Table 1. Forbidden gap of some solids
Material	E_g (eV)
ZnLu2S4	3.7
ZnPS3	3.4
Cu2Ga2.4ZnS5.6	2.3
ZnTm2S4	3.6